The gap of ThRh₃ is 0 eV, as it is metallic.

Thorium monocarbide (ThC) has no gap: it is a metal.

Th₃Al₂ has a gap of 0 eV. It is a metal.

With a gap of 0.47 eV, NaSbTe₂ is a narrow-gap material.